| Compound | Band-gap energy (eV) |
|---|---|
| Tl2GeSe3 | 1.7 |
| Tl4PbI6 | 2.35 |
| AuTl | 0 |
| thallium monochloride | 3.2 |
| Tl4PbTe3 | 0.19 |
| thallium monosulfide | 0.9 |
| Tl4CdI6 | 2.8 |
| PbTl2 | 0 |
| Tl4GeSe4 | 1.6 |
| thallium monoselenide | 0.74 |